The band gap in MgSiP₂ amounts to approximately 2.03 eV.

Ce₃Br(SiS₄)₂ exhibits a band gap of about 2.82 eV.

Cu₂ZnSiS₄ is known to have a band gap of about 3.04 eV.

Another example is Cu₆Si₆O₁₈, with a band gap of 3.52 eV.